Values from experiment

SnSe1.98Cl0.02 (P-3m1) by measurement -> unit cell a = 3.81 Å, c = 6.13 Å
C8H8BrNO4S (P-1, 296 K) by measurement -> unit cell 11.2 Å³ per atom
Sc2Si4Ru3 (C2/c, 293 K) by measurement -> unit cell 14.7 Å³ per atom
FeS (P-62c) by measurement -> unit cell a = 5.96 Å, c = 11.76 Å, 15.1 Å³ per atom
BaLiBi (P63/mmc, 200 K) by measurement -> unit cell c = 9.08 Å
Be12W (I4/mmm) by measurement -> unit cell c = 4.23 Å
YbInNi4 (F-43m) by measurement -> unit cell a = 6.98 Å
Ho2MnNiO6 (P21/c) by measurement -> unit cell a = 5.22 Å, b = 5.54 Å
Am (P63/mmc) by measurement -> unit cell a = 3.47 Å
TiReSi (P-62m) by measurement -> unit cell a = 6.79 Å, c = 3.22 Å
K2Mo9S11 (R-3c, 293 K) by measurement -> unit cell a = 9.27 Å, c = 35.98 Å, 20.3 Å³ per atom
UNb2O7 (Cmcm) by measurement -> unit cell a = 3.8 Å, b = 21.17 Å, c = 6.44 Å, 13.0 Å³ per atom
C10H7F2N3O (P-1, 294 K) by measurement -> unit cell a = 4.7 Å, b = 9.85 Å, c = 10.9 Å
AgCN (R3m, 295 K) by measurement -> unit cell a = 5.99 Å, c = 5.26 Å
NiH6C6S2N4 (P212121, 293 K) by measurement -> unit cell a = 9.07 Å, b = 9.12 Å, c = 12.07 Å, 13.1 Å³ per atom
PuPt3 (Pm-3m, powder) by measurement -> unit cell a = 4.11 Å
CsB3O5 (P212121) by measurement -> unit cell a = 6.18 Å, b = 8.48 Å, c = 9.17 Å, 13.3 Å³ per atom
CdCu2SiS4 (Pmn21) by measurement -> unit cell a = 7.6 Å, b = 6.48 Å, c = 6.25 Å, 19.2 Å³ per atom
K3Mo2HCO13 (Pca21, 93 K) by measurement -> unit cell a = 11.15 Å, b = 5.99 Å, c = 16.32 Å, 13.6 Å³ per atom
Sr3Co2(ClO2)2 (I4/mmm, 298 K) by measurement -> unit cell a = 4.01 Å, c = 22.28 Å
NaMgBO3 (C2/c, powder, 295 K) by measurement -> unit cell a = 5.01 Å, b = 8.8 Å, c = 5.53 Å
UNiSn (F-43m) by measurement -> unit cell a = 6.38 Å, 21.7 Å³ per atom
AgPbBrO (P4/nmm) by measurement -> unit cell a = 3.98 Å, c = 11.07 Å
C10H6Cl3NO2S (P-1, 299 K) by measurement -> unit cell 13.1 Å³ per atom
SrGaSi (P6/mmm) by measurement -> unit cell c = 4.74 Å
Al5Mo (P6322) by measurement -> unit cell a = 4.91 Å, c = 8.86 Å, 15.4 Å³ per atom
Sc7CoI12 (R-3) by measurement -> unit cell a = 14.8 Å, c = 10.2 Å
Bi2Te3 (R-3m) by measurement -> unit cell a = 4.39 Å, c = 30.44 Å, 33.9 Å³ per atom
Cs2SnBr6 (Fm-3m, powder, cubic vacancy-ordered perovskite) by measurement -> unit cell a = 10.83 Å
LiCaNiF6 (P-31c, powder) by measurement -> unit cell a = 5.06 Å, c = 9.74 Å
Ba0.875K0.125Fe2As2 (Fmmm, 1.7 K) by measurement -> unit cell a = 5.59 Å, b = 5.56 Å, c = 13.02 Å
Ti3Pt5 (Ibam) by measurement -> unit cell a = 5.44 Å, b = 10.95 Å, c = 8.17 Å, 15.2 Å³ per atom